Some typical values of the bandgap are 2.05 eV for ferric niobate (FeNbO₄), 3.1 eV for SbNbO₄, 4.08 eV for BaSrInO₃F, 0.6 eV for vanadium(III) oxide (V₂O₃), 2.85 eV for SmHfO₂N and 2.4 eV for dicerium trioxide (Ce₂O₃).